NaMo₆S₈ is a metal (E_g = 0 eV). Ni₃Sn₂S₂ has no band gap: it is a metal. Consider Cd(LuS₂)₂, which has a band gap of 2.5 eV. With a band gap of about 5.5 eV, BeS is an insulator. The band gap of Tl₂S (1.2 eV) is narrower than that of AgPbSbS₃ (1.5 eV).